Laboratory data

formula & method & unit cell \\
\hline
K3Na(SO4)2 (P-3m1, 90 K) & experiment & a = 5.635 Å, c = 7.254 Å \\